| Crystal | Gap (eV) |
|---|---|
| Bi₂Te₂S | 0.22 |
| Ga₂SeTe₂ | 1.27 |
| Bi1.1Sb0.9Te2S | 0.36 |
| Si₂Sb₂Te₅ | 0.62 |